| Compound | $E_g$ (eV) |
|---|---|
| Si3N4 | 5.05 |
| SrTiN2 | 1.63 |